CuScO₂ has a 3.5 eV band gap.

For CuCl, Eg = 3.4 eV.

Going from KCu₃S₂ to LiVCuO₄, the band gap rises from 1.46 eV to 2.15 eV.